Eg(InAs0.76P0.24) = 0.61 eV. How wide is the band gap in FeP4? It's 0.32 eV.